Laboratory data

| compound | unit cell, measured |
|---|---|
| C9H8NO2 (P-1, 293 K) | 9.92 Å³ per atom |
| Sc(MnSn)6 (P6/mmm, powder) | a = 5.465 Å, c = 8.961 Å |